Ca₂CdAs₂
Band gap: 1.0 eV

CaMg1.42Zn0.58N2
Band gap: 2.8 eV

Ca₂Si₅N₈
Band gap: 4.96 eV

calcium dichloride (CaCl₂)
Band gap: 10.5 eV